Going from LaErS3 to MgEr2S4, the band gap rises from 1.6 eV to 2.38 eV.

E_g(ErCrO3) = 3.28 eV.

E_g(CsZnErSe3) = 2.63 eV.

CsZnErTe3 has a 2.12 eV band gap.

Er3GaS6 is characterized by a band gap of 3.08 eV.

With a band gap of about 2.13 eV, TlErP2Se6 is a semiconductor.

What is the band gap of Er2S3? It is around 2.58 eV.

ErMn6Sn6 has a band gap of 0 eV. It is a metal.

For DyBi, the band gap is zero.